K0.3MoO3 is a narrow-gap material with a band gap of approximately 0.15 eV.

K2Ce(PO4)2 exhibits a band gap of 2.46 eV.